W3Si
Band gap: 0 eV

Cu2WO4
Band gap: 1.97 eV

CsTaWO6
Band gap: 3.5 eV

CsLi0.2W1.8O6
Band gap: 3.5 eV

Ba1.25Sr0.75ZnWO6
Band gap: 3.34 eV

tungsten(VI) oxide (WO3)
Band gap: 2.7 eV